Measured properties

composition, source, unit cell
"TiAu (Pmma, powder)", measured, "a = 4.6 Å, b = 2.93 Å, c = 4.85 Å"
"SrCuSi4O10 (P4/ncc, 298 K)", measured, "a = 7.37 Å, c = 15.6 Å, 13.24 Å³ per atom"